Bismuth cobaltite exhibits a band gap of 1.7 eV.

Co₃Si is a metallic conductor, and has no band gap.

For cobalt digermanide (CoGe₂), the band gap is zero.

Dicobalt trioxide (Co₂O₃) has a band gap of around 1.8 eV.